{"formula": "TlCuS (P4/nmm, 298 K)", "source": "lab-measured", "formation enthalpy [kJ/mol]": -88.31}
{"formula": "MgH4(ClO)2 (C2/m, 298.15 K)", "source": "lab-measured", "formation enthalpy [kJ/mol]": -1280}
{"formula": "CaAg (Cmcm, by solution calorimetry)", "source": "lab-measured", "formation enthalpy [kJ/mol]": -56}
{"formula": "Ti2N (P42/mnm)", "source": "lab-measured", "formation enthalpy [kJ/mol]": -397.4}
{"formula": "CaSi (Cmcm, give or take 0.023, at 298 K, from vapour pressures by Knudsen effusion)", "source": "lab-measured", "formation enthalpy [kJ/mol]": -99.2}
{"formula": "SiC (F-43m, 298.15 K)", "source": "lab-measured", "formation enthalpy [kJ/mol]": -73.19}
{"formula": "TaF5 (C2/m, at 298 K)", "source": "lab-measured", "formation enthalpy [kJ/mol]": -1903}
{"formula": "AlI3 (P21/c, 298.15 K)", "source": "lab-measured", "formation enthalpy [kJ/mol]": -313.8}
{"formula": "Fe2O3 (R-3c, powder, hematite (corundum type))", "source": "lab-measured", "formation enthalpy [kJ/mol]": -826.9}
{"formula": "Cu1.4Ag0.6GeS3 (Cc, 298 K)", "source": "lab-measured", "formation enthalpy [kJ/mol]": -208.2}
{"formula": "Cu3SbS3 (P21/c, powder, 298 K)", "source": "lab-measured", "formation enthalpy [kJ/mol]": -189.3}
{"formula": "Er0.47Yb0.53PO4 (I41/amd, 298 K)", "source": "lab-measured", "formation enthalpy [kJ/mol]": -1954}
{"formula": "V3Si (Pm-3n, powder)", "source": "lab-measured", "formation enthalpy [kJ/mol]": -185.6}
{"formula": "NbNi3 (Pmmn, give or take 0.049, by calorimetry)", "source": "lab-measured", "formation enthalpy [kJ/mol]": -130}
{"formula": "UAl2 (Fd-3m, powder, 293 K)", "source": "lab-measured", "formation enthalpy [kJ/mol]": -93.29}
{"formula": "FeS2 (Pa-3, 298 K)", "source": "lab-measured", "formation enthalpy [kJ/mol]": -171.5}
{"formula": "Ca14Si19 (R-3c, give or take 0.024, at 298 K, from vapour pressures by Knudsen effusion)", "source": "lab-measured", "formation enthalpy [kJ/mol]": -1500}
{"formula": "Pb2Au (I4/mcm, 298 K)", "source": "lab-measured", "formation enthalpy [kJ/mol]": -9.601}
{"formula": "MoS2 (P63/mmc)", "source": "lab-measured", "formation enthalpy [kJ/mol]": -276}
{"formula": "CaAlSiO4F (C2/c, 298.15 K)", "source": "lab-measured", "formation enthalpy [kJ/mol]": -2733}
{"formula": "TbGa2 (P6/mmm)", "source": "lab-measured", "formation enthalpy [kJ/mol]": -216.9}
{"formula": "Tm2O3 (Ia-3, powder, 298.15 K)", "source": "lab-measured", "formation enthalpy [kJ/mol]": -1889}
{"formula": "Sm2O3 (C2/m, powder, 298.15 K)", "source": "lab-measured", "formation enthalpy [kJ/mol]": -1823}
{"formula": "ScS (Fm-3m, powder, 298 K)", "source": "lab-measured", "formation enthalpy [kJ/mol]": -413}